Table 6. Band gap of some solids
Material	Eg (eV)
Ti0.99Sn0.01O2	3.32
Cu₂MgSnS₄	1.6
Cu₂FeSnS₄	1.5
CsSnCl2.7Br0.3	2.71
Pd₂SnTm	0
SnSe0.9Te0.1	0.76